Table 6. Band gap of some solids
Material	$E_g$ (eV)
Ba₂ScTaO₆	4.66
Ti0.2Ta0.8S2	0
OsTa	0
TaAl	0
K₃Ta₂S₁₁	2.21
Cu₃TaSe₄	2.35
PbTaSe₂	0
LiNb0.94Ta0.06O3	3.87
Ba₂TbBiO₆	0.92
SrTb₂S₄	2.88